YVO3 has a bandgap of approximately 1.7 eV.

Another example is CuYO2, with a bandgap of 3.5 eV.